With a band gap of 2.21 eV, Rb3Ta2AsS11 is a semiconductor. Take the band gap of RbTaGeS5 to be about 1.92 eV. RbSb's band gap is 0.88 eV. RbPb2Nb3O10 is known to have a band gap of 2.6 eV. With a band gap of around 4.9 eV, RbSc(SeO3)2 is a wide-gap material. Rb2TeI6 has a band gap of about 1.43 eV.